Laboratory data

| compound | melting point [K], lab-measured |
|---|---|
| Ca2SiO4 (P63/mmc) | 2403 |